Measured properties

AgBi(PSe3)2 (R-3, nanostructure, 50 nm, micro-thermoreflectance, 300 K) | measured | smallest direct gap 1.5 eV
Al0.74Ga1.26O3 (R-3c, rhombohedral corundum alpha phase, Mueller matrix spectroscopic ellipsometry, in the basal plane, 300 K) | measured | smallest direct gap 6.7 eV
Ge0.36Sn0.64S (Pnma, nanostructure, diffuse reflectance) | measured | smallest direct gap 1.3 eV
Sn0.971In0.029S (Pnma, film, optical absorption) | measured | smallest direct gap 1.6 eV
SnS (Pnma, orthorhombic layered Pmcn, polarised photoluminescence, 300 K) | measured | smallest direct gap 1.3 eV
GeSe (Pnma, nanostructure, optical absorption) | measured | smallest direct gap 1.1 eV
CaO (Fm-3m, assigned to Γ though others put the least direct gap at X, at an unstated temperature) | measured | smallest direct gap 7.1 eV
Al0.36Ga1.64O3 (R-3c, rhombohedral corundum alpha phase, Mueller matrix spectroscopic ellipsometry, in the basal plane, 300 K) | measured | smallest direct gap 5.9 eV